AlNiU
Band gap: 0 eV

InRh2U2
Band gap: 0 eV

UPt2
Band gap: 0 eV

UIr
Band gap: 0 eV

UNi2
Band gap: 0 eV

UB4
Band gap: 0 eV